The band gap is 1.2 eV for RhI3, 1.79 eV for CsI3, 1.11 eV for Ag3SI (β), 1.69 eV for AgIO4, 2.05 eV for Cs3Bi2I6Br3, 3.83 eV for C2H8CdI2N4S2, 0.9 eV for AuTeI, 1.04 eV for Cs2TiBr2I4, 2.24 eV for Bi4Cl3IO4 and 6.1 eV for LiI.